| Crystal | Eg (eV) |
|---|---|
| tristrontium magnesium disilicate | 5.96 |
| MgYb₂S₄ | 2.5 |
| CeMg₂ | 0 |
| MgCu₂O₃ | 1.0 |
| magnesium metaniobate (MgNb₂O₆) | 4.2 |
| MgBi₂O₆ | 1.8 |